{"formula": "GaMo4Se8 (F-43m, 65 K)", "source": "lab-measured", "unit cell": "a = 10.165 Å, 20.20 Å³ per atom"}
{"formula": "CrBr3 (R-3, powder, rhombohedral layered, hexagonal setting, 300 K)", "source": "lab-measured", "unit cell": "a = 6.27 Å, c = 18.269 Å"}
{"formula": "SrRh2B2 (Fddd)", "source": "lab-measured", "unit cell": "a = 5.989 Å"}
{"formula": "CoSiO3 (Pbca)", "source": "lab-measured", "unit cell": "a = 5.204 Å, b = 18.296 Å, c = 8.923 Å, 10.62 Å³ per atom"}
{"formula": "Pb2ClOF (Cmme)", "source": "lab-measured", "unit cell": "a = 5.729 Å, b = 12.56 Å, c = 5.729 Å, 20.61 Å³ per atom"}
{"formula": "MnInCu2 (Fm-3m)", "source": "lab-measured", "unit cell": "a = 6.217 Å, 15.02 Å³ per atom"}
{"formula": "Sr2TaFeO6 (P21/c)", "source": "lab-measured", "unit cell": "12.57 Å³ per atom"}
{"formula": "La2CuO4 (Cmce, powder, 295 K)", "source": "lab-measured", "unit cell": "a = 5.351 Å"}
{"formula": "H16C10S4N2O3 (C2/c, 300 K)", "source": "lab-measured", "unit cell": "11.05 Å³ per atom"}
{"formula": "C10H6Br4Cl2CuN2 (C2/c, 120 K)", "source": "lab-measured", "unit cell": "a = 8.202 Å, b = 12.842 Å, c = 14.634 Å"}
{"formula": "UH4Br2O4 (P21/c, 200 K)", "source": "lab-measured", "unit cell": "14.78 Å³ per atom"}
{"formula": "Li3P (P63/mmc, 167 K)", "source": "lab-measured", "unit cell": "a = 4.229 Å, c = 7.557 Å, 14.63 Å³ per atom"}
{"formula": "Ag2MnScF7 (Imma, powder)", "source": "lab-measured", "unit cell": "a = 7.634 Å, b = 10.78 Å, c = 7.802 Å"}
{"formula": "TmInRh (P-62m)", "source": "lab-measured", "unit cell": "a = 7.472 Å, c = 3.805 Å, 20.44 Å³ per atom"}
{"formula": "C7H9BrClNO4 (P-1, 298 K)", "source": "lab-measured", "unit cell": "11.36 Å³ per atom"}
{"formula": "C7H4 (R3c, 296 K)", "source": "lab-measured", "unit cell": "a = 16.642 Å, c = 7.724 Å, 9.36 Å³ per atom"}
{"formula": "CoMnSb (Fm-3m, powder, cubic Co2MnSb/MnSb superstructure with doubled cell)", "source": "lab-measured", "unit cell": "a = 11.73 Å"}
{"formula": "InS (Pnnm)", "source": "lab-measured", "unit cell": "a = 4.443 Å, b = 10.642 Å, c = 3.94 Å, 23.29 Å³ per atom"}
{"formula": "C5H9O6NS (P-1, 295 K)", "source": "lab-measured", "unit cell": "10.08 Å³ per atom"}
{"formula": "RbMnF4 (P21/c, 293 K)", "source": "lab-measured", "unit cell": "c = 7.822 Å"}
{"formula": "KV10S16 (P2)", "source": "lab-measured", "unit cell": "17.41 Å³ per atom"}
{"formula": "CaS (Fm-3m, powder)", "source": "lab-measured", "unit cell": "a = 5.689 Å"}
{"formula": "Cr (Fm-3m)", "source": "lab-measured", "unit cell": "a = 3.68 Å, 12.46 Å³ per atom"}
{"formula": "ThNi5 (P6/mmm)", "source": "lab-measured", "unit cell": "a = 4.929 Å, c = 3.999 Å, 14.02 Å³ per atom"}